composition	unit cell (measured)
GdRh3C (Pm-3m, powder, cubic perovskite, 13 K)	a = 4.13 Å
Ce0.8Sm0.2O2 (Fm-3m, powder, cubic fluorite, 300 K)	a = 5.43 Å
K2MoCl6 (Fm-3m, powder)	a = 9.85 Å
C7H8S4 (P1, 120 K)	15.8 Å³ per atom
C6N4 (P21/c, 295 K)	b = 6.21 Å
C10H5Cl4NS2 (P21, 303 K)	15.3 Å³ per atom
C10H10O4S2 (P-1, 296 K)	a = 5.56 Å, b = 6.93 Å, c = 7.62 Å
PbAlBO4 (Pnma, powder, 295 K)	a = 6.92 Å, b = 5.71 Å, c = 8.02 Å
YIn2Ni (Cmcm)	a = 4.32 Å, b = 10.42 Å, c = 7.3 Å, 20.5 Å³ per atom
KCl (Fm-3m)	a = 6.28 Å, 30.9 Å³ per atom
ScPtGe (Pnma, powder)	c = 7.41 Å
Cd2H6C6IN9 (Pnma, 90 K)	a = 7.86 Å, b = 10.39 Å, c = 18.58 Å, 15.8 Å³ per atom
Co1.1Fe0.9CrGa (F-43m, quaternary Heusler, LiMgPdSn type, 300 K)	a = 5.79 Å
MgPSe3 (R-3)	a = 6.4 Å, c = 20.19 Å, 23.9 Å³ per atom
GaMo4Se8 (R3m)	a = 7.22 Å, c = 17.45 Å, 20.2 Å³ per atom
ZnH2C4O4 (C2/c, 298 K)	10.8 Å³ per atom
ClF3 (P21/c)	16.1 Å³ per atom
Tl2Mn2O7 (Fd-3m)	a = 9.89 Å
NdSi2Ru2 (I4/mmm)	a = 4.18 Å, c = 9.73 Å, 17.0 Å³ per atom
Mg0.975Al1.45Fe0.575O4 (Fd-3m, 296 K)	a = 8.18 Å
Ni2SiO4 (Pnma, 295 K)	c = 4.73 Å
GdPdAl (Pnma, 295 K)	a = 6.97 Å, b = 4.45 Å, c = 7.76 Å
LiEu2Ge3 (Pnnm, 293 K)	a = 10.97 Å, b = 11.69 Å, c = 4.55 Å, 24.3 Å³ per atom
NaSn4P3O12 (R3c, 293 K)	a = 9.59 Å, c = 24.19 Å, 16.1 Å³ per atom